Reported measurements

composition & method & unit cell \\
\hline
AgSb(S8F3)2 (C2/c) & experiment & a = 17.535 Å, b = 7.846 Å, c = 15.675 Å \\